Cs2MgSn3Se8 is known to have a band gap of approximately 1.92 eV. Pb2GeSe4 is a semiconductor whose band gap is 1.42 eV. Consider CuGa0.75In0.25Se2, which has a band gap of approximately 1.46 eV. The conduction band of GaSe0.7Te0.3 lies 1.79 eV above its valence band. The valence and conduction bands of Pb0.97Sn0.03Se are separated by approximately 0.24 eV. The band gap in K2Ag2SnSe4 amounts to about 1.8 eV. Take the band gap of Pb0.91Ge0.09Se to be 0.28 eV. The accepted value for the band gap of InSbSe3 is 1.1 eV. ZnSe0.91Te0.09 has a wider band gap (2.42 eV) than Cu3SbSe3 (0.95 eV).